SrCdGeSe4
Energy gap: 1.9 eV

LaS0.254Se0.746F
Energy gap: 2.28 eV

Cu2BaGeSe4
Energy gap: 1.88 eV

PbTe0.55Se0.35S0.1
Energy gap: 0.32 eV

strontium monoselenide (SrSe)
Energy gap: 3.81 eV

lead(II) selenide
Energy gap: 0.27 eV